For Zn₃P₂, $E_g$ = 1.5 eV. Mo₈P₅ is a metal ($E_g$ = 0 eV). NbPS has a gap of 0 eV. It is a metal. MgTi₂(PO₅)₂ is a wide-gap material. Its gap is about 3.37 eV. Na₃In₂P₃ is a semiconductor whose gap is around 1.27 eV. CeCd₃P₃ exhibits a gap of 0.75 eV.